[measured] SnO2 (P42/mnm, load 0.98 N): Vickers hardness = 11.5 GPa
[measured] Cr3C2 (Pnma, polycrystal, load 9.81 N): Vickers hardness = 26.6 GPa
[measured] SnS (Pnma, load 0.147 N): Vickers hardness = 0.437 GPa
[measured] Hf0.5MoNbTaW (Im-3m, load 49 N): Vickers hardness = 5.3 GPa
[measured] Ti (P6/mmm, polycrystal): Vickers hardness = 2.5 GPa
[measured] Nb2AlC (P63/mmc, polycrystal): Vickers hardness = 4.5 GPa
[measured] Ba3MgTa2O9 (P-3m1): Vickers hardness = 12 GPa
[measured] WB (I41/amd, (001) face): Vickers hardness = 26.7 GPa
[measured] TiAu2 (I4/mmm, polycrystal, load 2.94 N): Vickers hardness = 2.09 GPa
[measured] Lu4Hf3O12 (R-3, polycrystal, load 10 N): Vickers hardness = 13.4 GPa
[measured] AuAgTe4 (P2/c, load 0.98 N): Vickers hardness = 1.51 GPa
[measured] AsS (C2/c, load 0.147 N): Vickers hardness = 0.686 GPa
[measured] YH1.90 (Fm-3m): Vickers hardness = 3.17 GPa
[measured] Ir3Si2 (P63/mmc, polycrystal, load 0.1 N): Vickers hardness = 17.2 GPa
[measured] CaMoO4 (I41/a, (100) face, load 0.245 N): Vickers hardness = 4.02 GPa
[measured] V17Ge31 (P-4n2, polycrystal): Vickers hardness = 7.8 GPa
[measured] Zr0.942Y0.058O1.971 (P42/nmc, 99.7% dense): Vickers hardness = 11 GPa
[measured] CuSbS2 (Pnma, load 0.98 N): Vickers hardness = 2.78 GPa
[measured] NaCl (Fm-3m): Vickers hardness = 0.3 GPa
[measured] Y2BRh6C (Pm-3m): Vickers hardness = 5.5 GPa
[measured] Ti0.945Zr0.055 (P63/mmc): Vickers hardness = 2.61 GPa
[measured] FeAsS (P21/c, load 0.98 N): Vickers hardness = 8.83 GPa
[measured] CeRh3B (Pm-3m, load 2.9 N): Vickers hardness = 6.5 GPa
[measured] Co2MoB4 (Immm, polycrystal, load 9.8 N): Vickers hardness = 11 GPa
[measured] V3.04Ge0.96 (Pm-3n): Vickers hardness = 7.9 GPa
[measured] TiN (Fm-3m): Vickers hardness = 23 GPa
[measured] Lu2SiO5 (C2/c, polycrystal): Vickers hardness = 8.9 GPa